Measured properties

Measurements on MnAs (P63/mmc, at 77 K, on a bulk sample) yield a magnetic anisotropy constant of -1.2 MJ/m³.

Measurements on MnAl (P4/mmm) yield a magnetic anisotropy constant of 1.7 MJ/m³.

Measurements on Fe2P (P-62m, at 4.2 K, by magnetisation measurements, on a single crystal) yield a magnetic anisotropy constant of 2.32 MJ/m³.

By experiment, one obtains for CrO2 (P42/mnm, at 7 K, on a single crystal) a magnetic anisotropy constant of 0.045 MJ/m³.

By experiment, one obtains for MnBi (P63/mmc, near 0 K) a magnetic anisotropy constant of -0.2 MJ/m³.